Values from experiment

- Al2O3 (C2/m): Photon energy of the lower line of the fluorescence doublet of dilute Cr3+ in theta-Al2O3 (2E excited level above the 4A2 ground state; an internal d-d transition, not a band gap): value (lab-measured) 14575 cm-1
- Bi2Te3 (R-3m, film, 68 nm, 6 K): Rise of the direct interband absorption onset at 6 K in a Bi2Te3 film with 4.5 atomic % Mn over an undoped film (doped minus undoped), attributed to Burstein-Moss filling of the conduction band rather than a wider gap: value (lab-measured) 950 cm-1
- ZrS3 (P21/m): Raman wavenumber of the Ag(3) mode in unalloyed ZrS3 (x = 0); it rises nearly linearly with Ti fraction x in Zr1-xTixS3, to 179 cm-1 at x = 1: value (lab-measured) 154 cm-1
- MgB2 (P6/mmm, film): Approximate softening (positive = lower frequency; 3.3%) of the E2g Raman mode near 600 cm-1 with greater biaxial tension in the basal (0001) plane of MgB2: a 340 nm film on SiC against a less stretched 80 nm film on sapphire. The two films' strain difference isn't stated; the largest tensile strain in the study is about 0.55%: value (lab-measured) 20 cm-1
- ZrN (Fm-3m): Frequency of the transverse acoustic band's Raman peak (phonon density-of-states maximum) under a pressure of 9.4 GPa, up from 179 cm-1 at 0.2 GPa: value (lab-measured) 189 cm-1
- Al2O3 (R-3c, film): Frequency of the upper infrared-active A2u transverse optical phonon (polarized along c) with 63% of Al replaced by Ga (down from 582.41 cm-1 in pure sapphire): value (lab-measured) 563 cm-1
- Ga2O3 (R-3c, film): Frequency of the second-lowest Eu infrared TO phonon of corundum Ga2O3 with 7% of Ga replaced by Al; up from 332.4 cm-1 with no Al: value (lab-measured) 336.1 cm-1
- GaP (F-43m): Frequency of the vibrational gap mode of dilute 10B on a Ga site in GaP, lying between the host's acoustic and optical bands: value (lab-measured) 284.5 cm-1
- MgB2 (P6/mmm): Frequency of the sharp Raman peak of MgAlB4, the naturally ordered MgB2/AlB2 superlattice in which single Mg and Al planes alternate along c (n = 1): value (lab-measured) 941 cm-1
- BaO2 (I4/mmm, powder, 295 K): Raman frequency of the in-phase peroxide-like O-O stretch at room temperature, with 41.2% of Ba replaced by K (842.6 cm-1 in undoped BaO2 in the same work): value (lab-measured) 844.8 cm-1
- HfN (Fm-3m): Position of the optical (nitrogen) Raman band, a phonon density-of-states peak, under 10 GPa of pressure; up from 521 cm-1 at 0 GPa: value (lab-measured) 528 cm-1
- CdSe (F-43m, nanostructure, 0.9 nm, 77 K): Raman frequency of the CdS-like LO phonon with 50% of the Se in CdSe replaced by S; it rises with S content to 298.8 cm-1 in pure CdS (0.9 nm nanoplatelets, 77 K): value (lab-measured) 294.2 cm-1